Si2Mo (I4/mmm): Solid solubility limit of Cr in tetragonal (C11b) MoSi2, approximate, in alloys slowly cooled from 1473 K; more Cr than this forms a second phase | measured | value 1 mol%
LiNbO3 (R3c): Solubility limit of Ru in LiNbO3: the approximate greatest Ru content taken up by single crystals pulled from a congruent melt | measured | value 0.2 mol%
Te (P3221): Approximate solubility limit of Bi in tellurium made by high-pressure synthesis, in mole percent of Bi | measured | value 0.1 mol%